composition, source, unit cell
Bi2O3 (P21/c), experimental, 16.35 Å³ per atom
LiBeSb (P63mc), experimental, "a = 4.154 Å, c = 6.739 Å, 16.78 Å³ per atom"
Lu2Sn2O7 (Fd-3m), experimental, a = 10.3 Å
Hg2IO (C2/c), experimental, "a = 17.603 Å, b = 6.981 Å, c = 6.701 Å"